| Crystal | E_g (eV) |
|---|---|
| AgGaSnSe₄ | 1.7 |
| Mn₃Ga | 0 |
| Li0.5Ag0.5GaSe2 | 2.2 |
| Ga0.6In1.4Se3 | 2.09 |